Table 5. Band gap of some solids
Material	$E_g$ (eV)
ZnBi₁₂O₂₀	2.69
AgSb0.3Bi2.7S5	0.6
Bi₄O₇	1.82
Bi₂MoO₆	2.7
Cs₄Cd(BiCl₆)₂	3.2
Cs3Bi2Br6.75Cl2.25	2.67
PbBiO₂Cl	2.55
sodium bromate (NaBrO₃)	4.85
CsPbBr2.1Cl0.9	2.47
Cs₂Sn₂IBr₅	1.71